Measured properties

PdPb2 (I4/mcm, McMillan) by measurement -> electron–phonon coupling constant 0.7
In0.84Te (Fm-3m, cubic rocksalt with In vacancies, McMillan) by measurement -> electron–phonon coupling constant 0.45
TaTiNbN3 (Fm-3m, McMillan) by measurement -> electron–phonon coupling constant 0.61
Zr2Ni0.5Fe0.5 (I4/mcm, McMillan) by measurement -> electron–phonon coupling constant 0.57
Ta0.5Mo0.5B2 (P6/mmm, McMillan) by measurement -> electron–phonon coupling constant 0.51
YB2Ru3 (P6/mmm, polycrystal, McMillan) by measurement -> electron–phonon coupling constant 0.43
V0.7Nb0.3 (Im-3m, McMillan) by measurement -> electron–phonon coupling constant 0.59
NbN (Fm-3m, film, tunnelling) by measurement -> electron–phonon coupling constant 1.5
Nb0.15Ta0.85 (Im-3m, McMillan) by measurement -> electron–phonon coupling constant 0.65
PdBi2 (C2/m, alpha, monoclinic centrosymmetric, McMillan) by measurement -> electron–phonon coupling constant 0.54
Re0.8Mo0.2 (P63/mmc, McMillan) by measurement -> electron–phonon coupling constant 0.72